Experimental results

- Sb2S3 (Pnma): Band gap of Sb2S3 with 3% bismuth incorporated (basis of the percentage not stated), narrowed from 1.72 eV without Bi: value (lab-measured) 1.59 eV